Bandgap
- GeI2: 2.59 eV
- Li0.8Zn0.2Ge1.8Ga0.2N3: 3.54 eV
- TiGe2: 0 eV
- Cu6Ge6O18: 3.47 eV
- AgInGeSe4: 1.58 eV
- CaPd2Ge2: 0 eV
- Mg2Ge: 0.54 eV
- Cu2.07Zn1.06Ge0.86Si0.10Se4: 1.36 eV
- Ga2GeSnSe6: 1.98 eV
- Co2Ge3Te3: 0.77 eV